It takes about 4.68 eV to lift an electron across the bandgap of zinc orthogermanate. It takes approximately 2.21 eV to lift an electron across the bandgap of ZnP2 (P41212). What is the bandgap of Zn3Pb3TeV2O14? It is 3.68 eV. How wide is the bandgap in zinc disulfide (ZnS2)? It's 2.7 eV. Sr2Ni0.4Zn0.6TeO6's bandgap is about 3.86 eV. What is the bandgap of ZnCu1.6Ag0.4SnSe4? It is 0.95 eV.